Table 1. Band gap of some solids
Material	$E_g$ (eV)
Rb2Au2Cd2S4	2.81
Au0.5Pt0.5	0
La3Sb4Au3	0.15
CaAu5	0
AuZn3	0
Au	0